Table 8. Bandgap of some solids
Material	E_g (eV)
lithium fluoride (LiF)	13.7
LiNb0.3Ta0.7O3	4.09